CsGaS₃ is a semiconductor. Its band gap is 2.78 eV.

The conduction band of Cs₃Sb lies 1.6 eV above its valence band.

Another example is CsCuPSe₃, with a band gap of 2.44 eV.

Consider Cs₂Ga₂Se₅, which has a band gap of 2.08 eV.

Cs2NaLu0.995Ce0.005Br6 is an insulator with a band gap of 6.46 eV.

What is the band gap of CsLaGeS₄? It is about 3.6 eV.